According to lab measurements, ErMn6Sn6 (P6/mmm, of the Mn moments, to a spiral order that turns ferrimagnetic below 92 K, by neutron diffraction, on a single crystal, for Mn) has a Néel temperature of 348 K.